RbNiF3 (P63/mmc, at 4.2 K, from magnetic and optical data, on a single crystal) | measured | magnetic order ferrimagnetic
DyFeO3 (Pnma, powder, orthorhombic perovskite) | measured | magnetic order antiferromagnetic
Co (P63/mmc) | measured | magnetic order ferromagnetic
Ba3LaRu2O9 (P63/mmc, in a collinear stripe pattern, at 1.5 K, by neutron diffraction, on a polycrystal) | measured | magnetic order antiferromagnetic